Measured properties

In the laboratory, Cr2NiO4 (I41/amd, polycrystal) shows a unit cell of a = 5.834 Å, c = 8.423 Å.
According to lab measurements, Mn0.5Fe1.5AlB2 (Cmmm) has a unit cell of a = 2.929 Å, b = 11.02 Å, c = 2.887 Å.
According to lab measurements, WSe2 (P21/m, 6-layer polytype, film, 1 layer, 295 K) has a unit cell of a = 5.8 Å, b = 3.3 Å.
According to lab measurements, FeH8Cl2O4 (P21/c) has a unit cell of 11.19 Å³ per atom.